TlBiP2S6 (Eg = 1.81 eV) is a semiconductor.

The bandgap is 1.0 eV in RhP2, against 0.3 eV in P (black).

PrOs4Sb12 is a metallic conductor, and has no bandgap.